{"formula": "UAlPt (P-62m, 295 K)", "source": "measured", "unit cell": "a = 7.017 Å, c = 4.124 Å"}
{"formula": "CaTiO3 (Cmmm)", "source": "measured", "unit cell": "a = 5.302 Å, b = 5.366 Å, c = 3.777 Å, 10.75 Å³ per atom"}
{"formula": "Fe3PO7 (R3m)", "source": "measured", "unit cell": "a = 8.006 Å, c = 6.863 Å, 11.54 Å³ per atom"}
{"formula": "FeMo2S4 (Cc)", "source": "measured", "unit cell": "16.37 Å³ per atom"}
{"formula": "KBS2 (R-3c)", "source": "measured", "unit cell": "a = 15.52 Å, c = 8.424 Å, 24.41 Å³ per atom"}
{"formula": "FeH8SO8 (P21/c)", "source": "measured", "unit cell": "9.04 Å³ per atom"}
{"formula": "Dy2CdS4 (Fd-3m)", "source": "measured", "unit cell": "a = 11.26 Å"}
{"formula": "Cs2DyCl5 (Pnma)", "source": "measured", "unit cell": "a = 9.549 Å, b = 7.498 Å, c = 15.231 Å, 34.08 Å³ per atom"}